Experimental results

By experiment, one obtains for CoC4O8N7H18 (P21/m, 293 K) a unit cell of 9.27 Å³ per atom.